Experimental results

AmSi2 (I41/amd) by measurement -> unit cell a = 4.015 Å, c = 13.733 Å
LiInSn (F-43m, powder) by measurement -> unit cell a = 6.676 Å
DyMnO3 (Pnma, ceramic, orthorhombic perovskite (Pbnm), Pbnm setting, 300 K) by measurement -> unit cell a = 5.285 Å, b = 5.844 Å, c = 7.393 Å
Y2NCl3 (C2/m) by measurement -> unit cell 21.86 Å³ per atom
NaBH8O7 (P-1) by measurement -> unit cell b = 7.084 Å
Rb2ThMo3O12 (C2/c, 293 K) by measurement -> unit cell 16.41 Å³ per atom
EuFe2(As0.88P0.12)2 (I4/mmm, tetragonal ThCr2Si2 type, 300 K) by measurement -> unit cell a = 3.909 Å, c = 11.979 Å
EuPtSi3 (I4mm, powder, tetragonal BaNiSn3-type, 297 K) by measurement -> unit cell a = 4.286 Å
Ba2YTaO6 (Fm-3m, powder) by measurement -> unit cell a = 8.42 Å
HfGe0.92Te (P4/nmm, 180 K) by measurement -> unit cell a = 3.847 Å, c = 8.455 Å
Nb2Ni4O9 (Pbcn) by measurement -> unit cell a = 8.769 Å, b = 5.054 Å, c = 14.304 Å, 10.57 Å³ per atom
In3Ir (Pnma, 295 K) by measurement -> unit cell a = 7.456 Å, b = 8.314 Å, c = 5.313 Å
HfTe3 (P21/m, powder, monoclinic ZrSe3-type, 295 K) by measurement -> unit cell a = 5.88 Å, b = 3.9 Å, c = 10.063 Å
CoPS3 (C2/m) by measurement -> unit cell a = 5.901 Å
H3C6S4N3Cl (P212121, 25 K) by measurement -> unit cell a = 4.539 Å, b = 14.266 Å, c = 14.378 Å, 13.69 Å³ per atom
VCoH14O8F4 (P-1, 100 K) by measurement -> unit cell 8.77 Å³ per atom
Ba2Si3O8 (P21/c) by measurement -> unit cell 15.64 Å³ per atom
C5H5Br2 (P21/c, 298 K) by measurement -> unit cell 12.87 Å³ per atom
RuIn2.9Zn0.1 (P42/mnm, doped) by measurement -> unit cell a = 6.998 Å, c = 7.242 Å
TbCuB5O10 (Iba2) by measurement -> unit cell a = 6.294 Å, b = 8.406 Å, c = 12.733 Å, 9.91 Å³ per atom
CsH5I2O6F4 (P21/c, 296 K) by measurement -> unit cell 13.66 Å³ per atom
MgZrP2H8O12 (P-1) by measurement -> unit cell 9.85 Å³ per atom
H6C5N4 (P-1, 295 K) by measurement -> unit cell 9.72 Å³ per atom
P (P2/c) by measurement -> unit cell 21.78 Å³ per atom